YOs3B2
Band gap: 0 eV

Ba2YNbO6
Band gap: 3.8 eV